Consider Dy₄GaSbS₉, which has a bandgap of about 2.58 eV. The bandgap is 1.0 eV in Cs₄CuSb₂Cl₁₂, against 0.13 eV in DyNiSb. Copper(I) bromide's bandgap is around 2.99 eV. The accepted value for the bandgap of RbHfCuSe₃ is around 1.2 eV. Copper zinc silicon sulfide is a wide-gap material. Its bandgap is approximately 3.04 eV. Cu₉Al₄ is a metal ($E_g$ = 0 eV). Take the bandgap of SrLaCuS₃ to be 1.86 eV. Cu₃DyS₃ possesses a bandgap of about 1.6 eV. Cu(NCS)₂ is known to have a bandgap of 1.3 eV.